Task: give the experimental result for Cu2SnTe3 (Imm2, powder).
Answer: unit cell a = 4.274 Å, b = 12.833 Å

Task: give the experimental result for Cu2ClO3 (P21/c).
Answer: unit cell 15.65 Å³ per atom

Q: What unit cell has been measured for BaFe1.54Ni0.46P2O8 (R-3)?
A: a = 4.85 Å, c = 23.36 Å.

Q: What unit cell has been measured for PrZnPb (P63/mmc, powder)?
A: a = 4.616 Å, c = 16.531 Å.

Q: What unit cell has been measured for ErAgSn (P-62m)?
A: a = 7.287 Å, c = 4.456 Å.

Task: give the experimental result for Ba3(PO4)2 (R-3m).
Answer: unit cell a = 5.604 Å

Q: What unit cell has been measured for Li2BeF4 (R-3)?
A: a = 13.281 Å, c = 8.888 Å.

Q: What unit cell has been measured for MnNiSb (F-43m, powder, 295 K)?
A: a = 5.945 Å.